LiZnAs
Bandgap: 1.51 eV

CaMg1.42Zn0.58N2
Bandgap: 2.8 eV

Zn2Mo3O8
Bandgap: 1.9 eV

ZnS0.7O0.3
Bandgap: 3.1 eV